Band gap
- BaTeO3 (P21/m): 3.7 eV
- Ag8GeTe6: 0.43 eV
- CuTe2Br: 1.2 eV
- In4Te3: 0.48 eV
- Tl2TeBr6: 2.06 eV
- BaCuTeF: 2.3 eV
- GeBi4Te7: 0.21 eV
- BiTeI: 0.38 eV
- MoTe2: 1.0 eV
- Cd0.89Mn0.11Te: 1.75 eV